Q: What ordered moment has been measured for Mn3Si (Fm-3m, for Mn)?
A: 1.72 μB.